| Compound | Bandgap (eV) |
|---|---|
| Cr₃B₂ | 0 |
| GdAl₃(BO₃)₄ | 7.08 |
| Bi₄B₂O₉ | 3.02 |
| SrB₄O₇ | 10.33 |
| SnB₂O₃F₂ | 5.1 |
| NH₄Zn₂BO₃Cl₂ | 6.53 |
| B₂OsSc | 0 |
| CsB₃O₅ | 7.42 |
| B (β-rhombohedral) | 1.56 |
| YSeBO₂ | 3.45 |